| Material | Bandgap (eV) |
|---|---|
| B4.3C | 2.09 |
| PrB2Rh2C | 0 |